Band gap
- LaIrP: 0 eV
- Ir6In32S21: 1.48 eV
- IrI3: 1.49 eV
- GeIrTi: 0 eV
- Ir5Th: 0 eV
- Ge5Ir3Y2: 0 eV
- Ir2Y3: 0 eV
- LaIrSi: 0 eV
- IrAs2: 1.0 eV
- K8Na3Tl13: 0 eV